| Crystal | Gap (eV) |
|---|---|
| gallium(III) fluoride | 9.8 |
| Mn3Ga | 0 |
| Ga4SnS7 | 3.1 |
| Zn0.25Mn0.75Ga2Se4 | 2.52 |
| Li0.6Ag0.4GaS2 | 3.4 |
| Ga2Sn2S5 | 2.14 |